The accepted value for the band gap of zinc phosphide (Zn3P2) is 1.5 eV. Consider Ag1.5Cu1.5PS4, which has a band gap of about 2.37 eV. How wide is the band gap in cadmium tin diphosphide (CdSnP2)? It's 1.17 eV. Cobalt diphosphide (CoP2) is known to have a band gap of around 0.34 eV. Lithium zinc phosphide possesses a band gap of 2.04 eV. CdAg2(PS3)2 is a semiconductor whose band gap is about 2.49 eV. Copper diphosphide possesses a band gap of approximately 1.55 eV. GaAs0.6P0.4 is a semiconductor with a band gap of 1.91 eV. The band gap of thorium(IV) phosphide (Th3P4) (0.43 eV) is narrower than that of GaAs0.4P0.6 (2.1 eV).